RuSb is a metal (Eg = 0 eV). SrRu₄Sb₁₂ is a metallic conductor, and has no bandgap. What is the bandgap of zirconium ruthenium phosphide? It has none, as it is a metal. NbRu₃ has a bandgap of 0 eV. It is a metal. Sn₇Ru₃ has no bandgap: it is a metal. LaORuP is a metal (Eg = 0 eV). Take the bandgap of Sr(RuO₃)₂ to be 0.4 eV. The conduction band of Ru₂Ge₃ (high-temperature) lies 0.34 eV above its valence band. Another example is ruthenium diselenide (RuSe₂), with a bandgap of about 0.9 eV. Al₂Ru is a narrow-gap material. Its bandgap is about 0.3 eV.